For Cs2LiYCl6, Eg = 7.5 eV.

Consider SrY2S4, which has an energy gap of around 3.1 eV.

YB2 has no energy gap: it is a metal.

The energy gap of Y2O2S (4.7 eV) is narrower than that of Y3Al5O12 (6.5 eV).

The energy gap in Y3Fe5O12 amounts to around 2.8 eV.

YNi2B2C is metallic, so its energy gap is 0 eV.

The energy gap in YFeO3 amounts to about 2.6 eV.

Y4Ti(SeO)4 is a narrow-gap material whose energy gap is 0.32 eV.

What is the energy gap of CuY3GeS7? It is approximately 2.12 eV.